Bandgap
- CsEuBr₃: 2.9 eV
- Eu₃In₂P₄: 0.5 eV
- PrSF: 2.6 eV
- SrCuSF: 3.1 eV
- Sr2F2Bi0.667S2: 1.85 eV
- CdF₂: 8.0 eV
- BiOF: 3.6 eV
- LaFS0.51Se0.49: 2.35 eV
- Ba₂InO₃F: 4.28 eV
- C₂₈H₂₀F₄N₆: 0.81 eV